Table 8. Bandgap of some solids
Material	$E_g$ (eV)
Pb2Ti4O9F2	3.0
Ti0.995Cu0.005O2	3.17